Ge0.10Sn0.90S (Pnma, nanostructure, diffuse reflectance) by measurement -> smallest direct gap 1.24 eV
CsBaAsS4 (Pnma, powder, orthorhombic, TlEuPS4 type, UV-vis diffuse reflectance, 300 K) by measurement -> smallest direct gap 2.97 eV
Cs2AgBi(IBr2)2 (Fm-3m, optical absorption) by measurement -> smallest direct gap 2.32 eV
ZrIrSb (F-43m, powder, diffuse reflectance) by measurement -> smallest direct gap 1.9 eV
BaZrO3 (Pm-3m, cubic perovskite, UV-visible transmittance) by measurement -> smallest direct gap 4.86 eV
BaSi(AgS2)2 (I-42m, powder, diffuse reflectance) by measurement -> smallest direct gap 2.7 eV
Sb2Se3 (Pnma, film, orthorhombic stibnite type, photoreflectance, 20 K) by measurement -> smallest direct gap 1.32 eV
SrTiO3 (Pm-3m, cubic perovskite, spectroscopic ellipsometry, 300 K) by measurement -> smallest direct gap 3.77 eV
ZrNCl (R-3m, at an unstated temperature, by optical absorption) by measurement -> smallest direct gap 3.4 eV
AgBi(PSe3)2 (R-3, nanostructure, 50 nm, micro-thermoreflectance, 300 K) by measurement -> smallest direct gap 1.53 eV
Na2Ta4O11 (R-3c, powder, UV-vis diffuse reflectance) by measurement -> smallest direct gap 4.5 eV
Zn0.8Mg0.2O (Fm-3m, film, abstract says band gap) by measurement -> smallest direct gap 4.73 eV
WS2 (P63/mmc, film, optical) by measurement -> smallest direct gap 2.01 eV
SnS0.85Se0.15 (Pnma, orthorhombic, UV-Vis transmission) by measurement -> smallest direct gap 1.2 eV
GaS (P63/mmc, powder, diffuse reflectance) by measurement -> smallest direct gap 2.79 eV
Al0.74Ga1.26O3 (R-3c, rhombohedral corundum alpha phase, Mueller matrix spectroscopic ellipsometry, in the basal plane, 300 K) by measurement -> smallest direct gap 6.69 eV
AlSb (F-43m) by measurement -> smallest direct gap 2.3 eV
CdO (Fm-3m, thermoreflectance, 100 K) by measurement -> smallest direct gap 2.28 eV
C (Fd-3m, ultraviolet reflectance with Kramers-Kronig analysis) by measurement -> smallest direct gap 7.3 eV
Mg2Si (Fm-3m, roughly, at 77 K, by reflectivity) by measurement -> smallest direct gap 2.17 eV
LuN (Fm-3m, optical absorption edge) by measurement -> smallest direct gap 1.55 eV
SrSe (Fm-3m, optical spectra) by measurement -> smallest direct gap 4.47 eV
BN (P63/mmc, film, hexagonal (layered), photocurrent excitation spectroscopy, 300 K) by measurement -> smallest direct gap 6.42 eV
GaSe (P-6m2, 2H epsilon layered hexagonal, optical absorption, 300 K) by measurement -> smallest direct gap 2.02 eV